Ti0.875V0.125O2 has a band gap of around 2.59 eV. Ba3Sc1.5In0.5O5Cu2S2 (Eg = 2.8 eV) is a semiconductor.